Rb3Na(MoO4)2 has a forbidden gap of 4.84 eV. How wide is the forbidden gap in H4Pb3C4Br4O4? It's 3.71 eV. Take the forbidden gap of Pr3IrO7 to be about 0.5 eV. The valence and conduction bands of NaAu(IO3)4 are separated by approximately 2.6 eV.